formula, source, melting point [K]
TiAu (Pm-3m), measured, 1768
Tb (Im-3m), measured, 1632
GdTl (Pm-3m), measured, 1543
BaGa2GeSe6 (R3), measured, 1153